With an energy gap of about 1.92 eV, SnS1.74Se0.26 is a semiconductor. It takes around 1.88 eV to lift an electron across the energy gap of BiSBr.